CsAgCl₂
Gap: 4.17 eV

NbS₂Cl₂
Gap: 1.89 eV

Rb₂SnCl₆
Gap: 4.42 eV

CsTl0.84Cl3
Gap: 2.5 eV